Cu1.96Zn0.99Ge0.28Si0.74Se4
Band gap: 1.86 eV

SnS1.88Se0.12
Band gap: 2.01 eV

cadmium phosphorus triselenide (Cd2P2Se6)
Band gap: 2.28 eV

triiron tetraselenide (Fe3Se4)
Band gap: 0 eV

Zn4B6O12Se
Band gap: 4.42 eV

RbPAuSe3
Band gap: 1.95 eV

Cu2GeS0.6Se2.4
Band gap: 1.07 eV

thallium monoselenide
Band gap: 0.74 eV

Ga0.995B0.005Se
Band gap: 1.96 eV

Re6Se8Cl2
Band gap: 1.58 eV